Experimental results

BHO2 (Pnma) by measurement -> melting point 449 K
V (Im-3m) by measurement -> melting point 2180 K